ZnLu2S4
Band gap: 3.7 eV

Pb2GeS4
Band gap: 2.29 eV

SrScCuS3
Band gap: 2.24 eV

AgBi3S5
Band gap: 0.6 eV